Values from experiment

Task: give the experimental result for TaO2 (I41/a).
Answer: unit cell a = 13.32 Å, c = 6.12 Å, 11.3 Å³ per atom

Q: What unit cell has been measured for KAlP2O7 (P21/c)?
A: 12.3 Å³ per atom.

Task: give the experimental result for Fe0.375Co0.625Ga3 (P42/mnm).
Answer: unit cell a = 6.25 Å, c = 6.47 Å

Task: give the experimental result for CrPb2O5 (C2/m, 293 K).
Answer: unit cell 16.3 Å³ per atom

Task: give the experimental result for CuF2 (P21/c, powder, 4.2 K).
Answer: unit cell a = 3.29 Å, b = 4.57 Å, c = 5.36 Å

Q: What unit cell has been measured for Cu4P2O9 (P-1)?
A: 11.3 Å³ per atom.

Q: What unit cell has been measured for K0.8Rb1.2PdC2 (P-3m1, 295 K)?
A: a = 5.26 Å, c = 5.29 Å.

Q: What unit cell has been measured for Pr2Si2O7 (P21/c)?
A: 13.9 Å³ per atom.

Task: give the experimental result for NdVGe3 (P63/mmc, polycrystal).
Answer: unit cell a = 6.21 Å, c = 5.64 Å

Q: What unit cell has been measured for H8SN2O4 (Pna21, 180 K)?
A: a = 7.84 Å, b = 10.61 Å, c = 5.97 Å, 8.3 Å³ per atom.

Q: What unit cell has been measured for KAsF6 (R-3)?
A: c = 7.32 Å.

Task: give the experimental result for VC0.50N0.50 (Fm-3m).
Answer: unit cell a = 4.15 Å